Experimental results

| composition | unit cell, measured |
|---|---|
| EuYb2O4 (Pnma, powder) | a = 9.97 Å |
| MgB2 (P6/mmm, ceramic, hexagonal AlB2-type) | a = 3.086 Å, c = 3.524 Å |
| N2H14CuC6O5 (C2/c, 193 K) | 8.56 Å³ per atom |
| Mg2MnGa3 (Cmcm) | a = 5.432 Å |
| Cu2ZrS3 (R3, 3-layer polytype) | a = 6.47 Å, c = 18.24 Å |
| Zn8Cu5 (I-43m) | a = 8.85 Å, 13.33 Å³ per atom |
| YIO (P4/nmm) | a = 3.93 Å |
| La0.05Co4Sb11.6Sn0.4 (Im-3, filled skutterudite, 298 K) | a = 9.044 Å |
| VP3O9 (Cc) | 12.14 Å³ per atom |
| Mg4CuO5 (Fm-3m) | a = 4.219 Å |
| TbDyHoNi3 (Pnma, 295 K) | a = 7.029 Å, b = 4.171 Å, c = 5.439 Å |
| NiSbS (P213, powder) | a = 5.931 Å |
| C6H4S4 (P-1, 100 K) | a = 8.31 Å, b = 12.78 Å, c = 7.958 Å |
| TbPd2P2 (I4/mmm, powder, ThCr2Si2-type tetragonal, 300 K) | a = 4.06 Å, c = 9.86 Å |
| K2Cr3O10 (P21/c) | 16.40 Å³ per atom |
| BH5C6O2F2 (P21/c, 100 K) | 10.10 Å³ per atom |
| C3H2ON2 (P21/c, 298 K) | 11.27 Å³ per atom |
| Mn3PtN (Pm-3m, 295 K) | a = 3.969 Å |
| Ba4I6O (P63mc, 150 K) | a = 10.838 Å, c = 8.41 Å |
| Cu3NbS3.8Se0.2 (P-43m) | a = 5.511 Å |
| C12H8BrCuN2 (P-1, 173 K) | 12.07 Å³ per atom |
| Dy2BiO2 (I4/mmm, powder) | c = 13.23 Å |
| Al2Si4O11 (P-1, powder) | c = 9.499 Å |
| CaPtSi3 (I4mm, powder, 298 K) | a = 4.218 Å |
| Na2SiH12O9 (P21) | 8.80 Å³ per atom |
| Na0.99FeO2 (R-3m, 300 K) | a = 3.025 Å, c = 16.091 Å |
| BaBOF3 (Pnma) | a = 8.78 Å, b = 5.41 Å, c = 7.16 Å, 14.17 Å³ per atom |
| CrMnGaC (P63/mmc, film, 34 nm) | a = 2.904 Å, c = 12.582 Å |
| Ca3Al2H12O12 (Ia-3d, 300 K) | a = 12.569 Å, 8.56 Å³ per atom |
| C10H6O6 (C2/c, 296 K) | a = 13.226 Å, b = 6.747 Å, c = 10.358 Å |
| In3Cu7 (P-1) | 14.67 Å³ per atom |
| Ba3GaAs3 (Pnma, 200 K) | b = 19.979 Å |